The valence and conduction bands of Ca2CuO2Cl2 are separated by 2.04 eV.

The band gap of Ca2GdSbO6 is approximately 4.7 eV.

CaHg3 is a metal ($E_g$ = 0 eV).

How wide is the band gap in RbCaF3? It's approximately 10.9 eV.